Cu2GeSe3
Band gap: 0.78 eV

CuGa0.95In0.05S2
Band gap: 2.41 eV

GaCuO2 (Pna21)
Band gap: 1.47 eV

CuIn2Se3.5
Band gap: 1.22 eV

MnCuSb
Band gap: 0 eV

Cu2PbSiS4
Band gap: 1.69 eV